composition, source, unit cell
CuTe (Pmmn), experimental, "a = 3.1 Å, b = 4.02 Å, c = 6.86 Å, 21.37 Å³ per atom"
BaAgSb (P63/mmc), experimental, "a = 4.837 Å, c = 9.177 Å"
SrBrF (P4/nmm), experimental, "a = 4.218 Å, c = 7.337 Å"
K1.85Mg2.06Si2.01O7 (P63cm), experimental, "a = 5.069 Å, c = 13.223 Å"
"H2CN (P21/c, 293 K)", experimental, 9.03 Å³ per atom
"LiInAg2 (Fm-3m, powder, 290 K)", experimental, a = 6.57 Å
"MnCr2O4 (Fd-3m, powder)", experimental, a = 8.45 Å
"EuMnPF (P4/nmm, powder)", experimental, "a = 4.029 Å, c = 8.95 Å"
"ErNi2Ge2 (I4/mmm, powder)", experimental, "a = 4.019 Å, c = 9.764 Å"
"TePH15C6Br2 (P21/c, 173 K)", experimental, 11.81 Å³ per atom
"N2H10SiC6F6 (P2/c, 100 K)", experimental, 9.40 Å³ per atom
Nb6Zr (Im-3m), experimental, a = 3.35 Å
"NaFe2P2H5O11 (P21/c, 295 K)", experimental, 10.79 Å³ per atom
"Co2B (I4/mcm, powder)", experimental, "a = 5.014 Å, c = 4.219 Å"
BaEr2ZnO5 (Pnma), experimental, "a = 12.262 Å, b = 5.681 Å, c = 7.032 Å, 13.61 Å³ per atom"
CeCu5Au (Pnma), experimental, "a = 8.245 Å, b = 5.087 Å, c = 10.366 Å, 15.53 Å³ per atom"
CsZnTlF6 (Fd-3m), experimental, a = 10.62 Å
KNaCu3S3O13 (C2/c), experimental, 13.45 Å³ per atom
Cs2SnAs2 (Ibam), experimental, "a = 7.733 Å, b = 14.657 Å, c = 6.953 Å, 39.40 Å³ per atom"
"C14H15Cl2N3O2 (P1, 199 K)", experimental, 10.29 Å³ per atom
"MgSO4 (Pnma, powder, 300 K)", experimental, b = 6.709 Å
V5Pb2O12 (P2/c), experimental, 13.11 Å³ per atom
"MnSb2O6 (P321, trigonal chiral P321, 2 K)", experimental, "a = 8.791 Å, c = 4.718 Å"
"Ba2ThCu2S5 (C2/m, 100 K)", experimental, "a = 13.562 Å, b = 4.116 Å, c = 9.355 Å"